Experimental results

[measured] Pu0.9764Ga0.0236 (Fm-3m, 14.63 K): Young's modulus = 51.39 GPa
[measured] LaPO4 (P21/c, polycrystal): Young's modulus = 133 GPa
[measured] UCu5 (F-43m, polycrystal): Young's modulus = 121 GPa
[measured] BaZrS3 (Pnma): Young's modulus = 84.2 GPa
[measured] Ti0.974Sn0.021Mo0.005 (P63/mmc, hexagonal alpha' martensite, 300 K): Young's modulus = 124 GPa
[measured] TaFe2 (P63/mmc): Young's modulus = 282 GPa
[measured] Tm4Hf3O12 (Fm-3m, 295 K): Young's modulus = 214 GPa
[measured] Ta6Fe7 (R-3m): Young's modulus = 269 GPa
[measured] AlRu (Pm-3m): Young's modulus = 267 GPa
[measured] Sc0.66Yb1.34Si2O7 (C2/m, beta (type C), 300 K): Young's modulus = 206 GPa
[measured] Ni3Sn4 (C2/m, polycrystal): Young's modulus = 152 GPa
[measured] Cu5.28Zn7.33Ag0.39 (I-43m): Young's modulus = 169 GPa
[measured] SnGe3Te4 (R3m): Young's modulus = 42.9 GPa
[measured] Ti0.66Ta0.33V0.01C (Fm-3m): Young's modulus = 515 GPa
[measured] Ta (P-421m, film): Young's modulus = 188 GPa
[measured] CuInSe2 (I-42d, polycrystal, 295 K): Young's modulus = 58.94 GPa